## MnSe (Fm-3m, give or take 0.054, at 298 K, by Knudsen effusion)
Experimental results
formation enthalpy: -156 kJ/mol